The band gap is 2.89 eV for Na0.3K0.7Ag2PS4, 0 eV for KHg2, 2.2 eV for K2CdSnS4, 3.57 eV for KTaO3 (perovskite), 0 eV for KC3 and 2.02 eV for K4Hf3Se14.